formula, source, unit cell
"K2LiGaF6 (Fm-3m, powder)", measured, a = 7.97 Å